The valence and conduction bands of Ca₂CuO₂Cl₂ are separated by 2.04 eV.

The accepted value for the band gap of Sr0.95La0.05TiO3 is 3.02 eV.